Laboratory data

| formula | mean surface energy [J/m²], experimental |
|---|---|
| Pt (Fm-3m, by extrapolating the liquid's surface tension to 0 K) | 2.49 |